What is the band gap of copper selenophosphate (Cu3PSe4)? It is approximately 1.35 eV.

Consider CuAlBrCl3, which has a band gap of approximately 4.39 eV.

Take the band gap of SrTmCuS3 to be about 2.57 eV.

What is the band gap of KHfCuS3? It is 1.7 eV.